Reported measurements

By experiment, one obtains for C14H10 (P21, 295 K) a highest zone-centre phonon of 3088 cm⁻¹.

Measurements on Sn (I41/amd, beta-Sn, body-centred tetragonal, 300 K) yield a highest zone-centre phonon of 125.1 cm⁻¹.

Measurements on Bi2Se3 (R-3m, at 4 K, by Raman scattering, on a single crystal) yield a highest zone-centre phonon of 178 cm⁻¹.

Measurements on Sc2O3 (Ia-3, powder) yield a highest zone-centre phonon of 669 cm⁻¹.

Measurements on Sr2Fe0.25Ni0.75TeO6 (C2/m) yield a highest zone-centre phonon of 757 cm⁻¹.

By experiment, one obtains for YH1.92 (Fm-3m) a highest zone-centre phonon of 1140 cm⁻¹.

By experiment, one obtains for Gd2O3 (Ia-3, powder) a highest zone-centre phonon of 569 cm⁻¹.

By experiment, one obtains for LiH (Fm-3m) a highest zone-centre phonon of 592.4 cm⁻¹.

By experiment, one obtains for LiCoMnO4 (Fd-3m) a highest zone-centre phonon of 652 cm⁻¹.

By experiment, one obtains for C10H22 (P-1, 193.15 K) a highest zone-centre phonon of 2965 cm⁻¹.

Measurements on Cs3Sb2I9 (P-3m1, powder, layered polymorph, 300 K) yield a highest zone-centre phonon of 166.3 cm⁻¹.

Measurements on K2TiF6 (P-3m1, powder, trigonal) yield a highest zone-centre phonon of 614 cm⁻¹.

By experiment, one obtains for ZrS2 (P-3m1) a highest zone-centre phonon of 335 cm⁻¹.

Measurements on BaYFeCuO5 (P4/mmm, 300 K) yield a highest zone-centre phonon of 675 cm⁻¹.

Measurements on NiGa2S4 (P-3m1, trigonal layered) yield a highest zone-centre phonon of 450 cm⁻¹.

By experiment, one obtains for CsP(HO2)2 (P21, 80 K) a highest zone-centre phonon of 2680 cm⁻¹.